HfS0.51Se1.49
Band gap: 1.35 eV

hafnium(IV) selenide (HfSe2)
Band gap: 1.13 eV